Si2Mo (I4/mmm, 1423 K): Solid solubility limit of Pt in tetragonal MoSi2 at 1150 °C: the highest Pt content found in the MoSi2 phase in equilibrium with neighbouring Mo-Pt-Si phases, in at.% of all atoms (an upper bound; 0.7 at.% is about 2% of the Mo sites, and three-phase alloys gave 0.2 to 0.3 at.%) by measurement -> value 0.7 at.% Pt